What is the band gap of UIrGe? It has none, as it is a metal. SrCdGeS4 possesses a band gap of 2.6 eV. AlGe2 is a metal, with no band gap. AgGaGe2Se6 ($E_g$ = 2.15 eV) is a semiconductor. Cu2CdGeS3.2Se0.8 is a semiconductor whose band gap is 1.88 eV. The valence and conduction bands of BaGeOS2 are separated by approximately 4.43 eV.